EuNbO4 (C2/c, from a fit that allows for excitons, at an unstated temperature, by diffuse reflectance, on a powder) by measurement -> optical gap 4.73 eV
Sn0.908Ni0.092O2 (P42/mnm, nanostructure, UV-visible absorbance of a dispersion in ethanol) by measurement -> optical gap 4.11 eV
Se (P21/c, optical absorption edge) by measurement -> optical gap 2.25 eV
NbCu3Se4 (P-43m, from a Tauc plot for direct transitions, at an unstated temperature, by diffuse reflectance, on a powder) by measurement -> optical gap 2.17 eV
RbPb2Br5 (I4/mcm, polarized optical absorption edge) by measurement -> optical gap 3.47 eV
CsNiCl3 (P63/mmc, powder, diffuse reflectance) by measurement -> optical gap 3.51 eV
Cs3Sb2Br9 (P-3m1, powder, layered vacancy-ordered perovskite, UV-vis reflectance) by measurement -> optical gap 2.5 eV
MgSiAs2 (I-42d, at an unstated temperature) by measurement -> optical gap 1.83 eV
NaH4C3N3O4 (P-1, powder, UV/Vis absorption edge) by measurement -> optical gap 5.06 eV
Cs2HfCl6 (Fm-3m, powder, photoluminescence excitation maximum of the intrinsic 375 nm emission) by measurement -> optical gap 5.6 eV
WS1.12Se1.00 (P63/mmc, film, 1 layer, optical absorption edge) by measurement -> optical gap 1.75 eV
Cs3Bi2Br6.75Cl2.25 (P-3m1, absorption edge) by measurement -> optical gap 2.67 eV
Cd(SbO3)2 (P-31m, at an unstated temperature, from a diffuse-reflectance Tauc plot, on a powder) by measurement -> optical gap 3.48 eV
Mo0.69W0.31S0.62Se1.38 (P63/mmc, 1 layer, room-temperature photoluminescence peak) by measurement -> optical gap 1.66 eV
GeSe (P63mc, nanostructure, synchrotron FTIR absorbance, 295 K) by measurement -> optical gap 0.5 eV
Na2SrSnS4 (R3c, at an unstated temperature, from the absorption edge) by measurement -> optical gap 3.12 eV